The conduction band of strontium pyrotantalate (Sr2Ta2O7) lies 4.6 eV above its valence band. Cobalt orthogermanate (Co2GeO4) exhibits a band gap of about 3.16 eV. The valence and conduction bands of (Al0.17Ga0.83)2O3 are separated by approximately 4.98 eV. The band gap in lithium metaniobate amounts to 4.0 eV.